Cu3O4V (Eg = 1.17 eV) is a semiconductor.

CuTh2 has no energy gap: it is a metal.

With an energy gap of around 0.94 eV, Cu2CdSnSe4 is a semiconductor.

The energy gap of Sr2ZnCu2(SO)2 is approximately 2.7 eV.